Cu0.88Ga0.815Ge0.17S2 is characterized by a forbidden gap of around 2.15 eV. BeGeN₂ is characterized by a forbidden gap of 4.9 eV.